Another example is Ho2O3, with a band gap of approximately 5.3 eV. Eg(HoNiSb) = 0.15 eV. HoCrO3 is a wide-gap material. Its band gap is about 3.29 eV. Ho is metallic, so its band gap is 0 eV. HoVO4 is a wide-gap material whose band gap is 3.79 eV. Eg(Hg3S2Cl2) = 2.56 eV.